Ag₂SnTe₃
Band gap: 0.08 eV

CsInSnS₄
Band gap: 2.92 eV

Rb2SnBr5.5I0.5
Band gap: 2.29 eV

Sn(IO₃)₄
Band gap: 3.96 eV

ZnSnSb₂
Band gap: 0.4 eV

LaNiSn
Band gap: 0 eV